Table 5. Band-gap energy of some solids
Material	Eg (eV)
Tl₄CdI₆	2.8
TlI	2.8
BiI₃	1.7
GeI₂	2.59
K₂TeI₆	1.38
HgI₂ (tetragonal)	2.13